Table 5. Bandgap of some solids
Material	Eg (eV)
Bi4Ge3O12	4.1
RuBi3	0
BiTeBr	0.62
BiBr	0.22
Na3BiO4	2.61
CsBi2	0
Bi2Pb	0
CuBi2O4	1.75
CsBi4Te6	0.1
PbBiO2Cl	2.55